Lu0.5Er0.5VO4
Band gap: 3.68 eV

FeVO4
Band gap: 2.1 eV

RbVO3
Band gap: 3.1 eV

RhV3
Band gap: 0 eV